Laboratory data

- TiC0.91 (Fm-3m): Young's modulus (experimental) 438 GPa
- Cu6Sn5 (C2/c, 293 K): Young's modulus (experimental) 85.56 GPa
- ZrN (Fm-3m, film): Young's modulus (experimental) 314.5 GPa
- Y3Fe5O12 (Ia-3d, polycrystal, 295 K): Young's modulus (experimental) 200.5 GPa
- TaSi2 (P6422, 295 K): Young's modulus (experimental) 359 GPa
- ZrC0.94 (Fm-3m): Young's modulus (experimental) 407 GPa
- Ti2Nb3C2N3 (Fm-3m): Young's modulus (experimental) 490 GPa
- AlCu (C2/m): Young's modulus (experimental) 155 GPa
- MnTe (F-43m): Young's modulus (experimental) 34 GPa
- Ti2AlC (P63/mmc, 300 K): Young's modulus (experimental) 277.6 GPa
- TiB1.97 (P6/mmm): Young's modulus (experimental) 584.7 GPa